## KCNO (I4/mcm, 295 K)
Measured results
unit cell: a = 6.09 Å, c = 7.05 Å

## La2MgTiO6 (P21/c)
Measured results
unit cell: 12.1 Å³ per atom

## Li2In2GeS6 (Cc, 296 K)
Measured results
unit cell: a = 12.16 Å, b = 7.08 Å, c = 12.13 Å

## Nb3Ir (Pm-3n)
Measured results
unit cell: a = 5.13 Å

## C10H8 (P21/c, 5 K)
Measured results
unit cell: c = 8.08 Å

## LaCuSi (P63/mmc)
Measured results
unit cell: a = 4.26 Å, c = 8.15 Å, 21.4 Å³ per atom

## Lu3.28Sc0.77Al11.95 (Pm-3m)
Measured results
unit cell: a = 4.14 Å

## Ca3AuN (Pm-3m)
Measured results
unit cell: a = 4.82 Å, 22.4 Å³ per atom